Nb2AlC is a metal (E_g = 0 eV).

For MnNb3S6, the bandgap is zero.

The bandgap in niobium(IV) oxide amounts to about 0.88 eV.

The bandgap in Bi2GaNbO7 amounts to about 2.75 eV.

It takes about 1.8 eV to lift an electron across the bandgap of Hg2Nb2O7.

Another example is GaNb4S8, with a bandgap of 0.13 eV.

Holmium niobate is a wide-gap material. Its bandgap is 4.93 eV.

Bi2InNbO7 possesses a bandgap of 2.7 eV.

For NbNi2Al, the bandgap is zero.

Nb3In is a metal (E_g = 0 eV).